Some typical values of the band gap are 0 eV for Nb2PdSe5, 1.98 eV for Ga2Se3 (sphalerite), 1.2 eV for nickel phosphorus triselenide (NiPSe3), 3.52 eV for Sr3GeOSe4, 1.48 eV for Pb3Se2Br2, 1.32 eV for CuIn5Se8, 2.52 eV for Zn0.25Mn0.75Ga2Se4, 1.6 eV for Ba3Ta2Se9, 1.7 eV for Tl4SiSe4 and 2.17 eV for Cs5P5Se12.